PbI2 has a band gap of around 2.32 eV. The band gap is 1.76 eV in BiOBr0.375I0.625, against 1.47 eV in Tl2TeI6. ZnI2 is known to have a band gap of around 4.75 eV. BiOI exhibits a band gap of around 1.79 eV. Pb5S2I6 is characterized by a band gap of 1.8 eV. Another example is BiI, with a band gap of 0.14 eV. BaBrI's band gap is 5.58 eV. $E_g$(Cs2AgBr2I) = 3.53 eV. Take the band gap of Bi4BrI3O4 to be 1.78 eV.